(Al0.11Ga0.89)2O3 has a band gap of approximately 4.88 eV.

Al0.44In0.56P exhibits a band gap of 2.33 eV.

AlFe is metallic, so its band gap is 0 eV.

How wide is the band gap in CuGa0.3Al0.7O2? It's 2.1 eV.

ThAl₃ is a metallic conductor, and has no band gap.

ScAlAu₂ is a metallic conductor, and has no band gap.

Al₂Y is a metallic conductor, and has no band gap.

Zr₃Al is metallic, so its band gap is 0 eV.

BaFe₂Al₉ is a metallic conductor, and has no band gap.

BaAl₂B₂O₇ is an insulator with a band gap of about 6.19 eV.